Values from experiment

In the laboratory, CH2BO (C2/c) shows a unit cell of 12.36 Å³ per atom. In the laboratory, Mg2Cu2P2H12O15 (C2/c) shows a unit cell of 8.86 Å³ per atom.